The band gap of InTlSnS4 (1.8 eV) is narrower than that of RbSn2Br5 (3.08 eV).